Yb₂Ni₁₂P₇ is a metal, with no forbidden gap. Nickel phosphorus triselenide's forbidden gap is about 1.2 eV. For Cu0.9Ni0.1, the forbidden gap is zero. Take the forbidden gap of nickel disulfide (NiS₂) to be about 0.27 eV. U₆Ni is a metal, with no forbidden gap. Neon is an insulator with a forbidden gap of approximately 21.58 eV. Li₂Nd₂Ti₃O₁₀ has a 3.65 eV forbidden gap. For Nd₃WO₆Cl₃, E_g = 3.66 eV. Dineodymium triselenide has a forbidden gap of about 1.6 eV. The forbidden gap of neodymium (Nd) is 0 eV, as it is metallic.